{"formula": "CoSn2 (I4/mcm, 300 K)", "source": "experimental", "unit cell": "a = 6.364 Å, c = 5.452 Å"}